Zn4B6O12Se has a 4.42 eV band gap.

Another example is Zn0.59Be0.41Se, with a band gap of 3.64 eV.

The accepted value for the band gap of ZnGeP2 is approximately 2.2 eV.

CsZnErTe3 has a 2.12 eV band gap.

Sr2ZnGe2O7 has a band gap of about 4.31 eV.

Zn(OH)F possesses a band gap of 3.6 eV.